Ca₅Sb₂(NH)₂ has a 1.88 eV bandgap.

The bandgap of Nb₃Al₂N is 0 eV, as it is metallic.

BaHfN₂ and Y₄AlSiNO₈ have bandgaps of 2.17 and 4.56 eV, respectively.

What is the bandgap of (NH₄)₂PtI₆? It is 1.36 eV.

C₁₈H₁₄N₂O₂S₂ has a 2.46 eV bandgap.

The bandgap in BN (hexagonal) amounts to 5.96 eV.

V₃N has a bandgap of 0 eV. It is a metal.

BaSi₂O₂N₂ is an insulator. Its bandgap is around 6.6 eV.

It takes 2.0 eV to lift an electron across the bandgap of Li0.02Mg0.99Zr0.99N2.